ZnLa2Se4
Energy gap: 1.86 eV

Cs2Ga2Se5
Energy gap: 2.08 eV

Se (hexagonal)
Energy gap: 1.8 eV

SiSe2
Energy gap: 2.4 eV

CuCrSnSe4
Energy gap: 0.5 eV

SnSe2
Energy gap: 1.0 eV